Experimental results

GaSb (F-43m) was studied experimentally, and its electronic permittivity equals 14.44. LiBr (Fm-3m, 293 K) was studied experimentally, and its electronic permittivity equals 3.16. As measured, TlGaSe2 (C2/c, in the basal plane, 300 K) is found to have an electronic permittivity of 7.84. As measured, CaF2 (Fm-3m, fluorite, 300 K) is found to have an electronic permittivity of 2.05. Si (Fd-3m, doped, diamond structure) was studied experimentally, and its electronic permittivity equals 11.67. CoO (Fm-3m, rocksalt, paramagnetic, 300 K) was studied experimentally, and its electronic permittivity equals 5. ZnSe (F-43m) was studied experimentally, and its electronic permittivity equals 6.2. AgF (Fm-3m) was studied experimentally, and its electronic permittivity equals 2.99. SnO2 (P42/mnm, along c, on a single crystal) was studied experimentally, and its electronic permittivity equals 4.17. As measured, RbCl (Fm-3m) is found to have an electronic permittivity of 2.2. As measured, CoO (Fm-3m) is found to have an electronic permittivity of 5.3. As measured, MgAl2O4 (Fd-3m, 300 K) is found to have an electronic permittivity of 2.77. As measured, LiCl (Fm-3m) is found to have an electronic permittivity of 2.78. TiO2 (I41/amd, in the basal plane) was studied experimentally, and its electronic permittivity equals 5.82. SrO (Fm-3m) was studied experimentally, and its electronic permittivity equals 3.5. As measured, Cu2ZnSnS4 (I-4, film) is found to have an electronic permittivity of 6.5. As measured, AlPO4 (P3121, along c) is found to have an electronic permittivity of 2.35. As measured, VO2 (P21/c, 295 K) is found to have an electronic permittivity of 12. As measured, CaCO3 (R-3c, in the basal plane) is found to have an electronic permittivity of 2.63. SrFCl (P4/nmm, in the basal plane) was studied experimentally, and its electronic permittivity equals 2.71. LuTaO4 (P2/c, ceramic, M'-type fergusonite, P2/a, 300 K) was studied experimentally, and its electronic permittivity equals 4.18. As measured, Ga2O3 (C2/m, along c, at 0.75 eV, by spectroscopic ellipsometry, on a single crystal) is found to have an electronic permittivity of 3.56. As measured, SnSe (Pnma, along b, 295 K) is found to have an electronic permittivity of 18. CeO2 (Fm-3m) was studied experimentally, and its electronic permittivity equals 5.31. As measured, SiC (P63mc, in the basal plane) is found to have an electronic permittivity of 6.51. As measured, YAlO3 (Pnma, orthorhombic distorted perovskite (Pbnm), along a, 300 K) is found to have an electronic permittivity of 3.677. As measured, BiB3O6 (C2, monoclinic, along c, 300 K) is found to have an electronic permittivity of 3.3. As measured, Eu(CdSb)2 (P-3m1, in the basal plane, 10 K) is found to have an electronic permittivity of 17.2. KCl (Fm-3m) was studied experimentally, and its electronic permittivity equals 2.2. As measured, HgCr2S4 (Fd-3m, ceramic, normal cubic spinel, 300 K) is found to have an electronic permittivity of 7. As measured, HgTe (F-43m) is found to have an electronic permittivity of 14. As measured, UO2 (Fm-3m) is found to have an electronic permittivity of 5.1.